Some typical values of the bandgap are 0 eV for Y2I2C2 and 0 eV for YGeAu.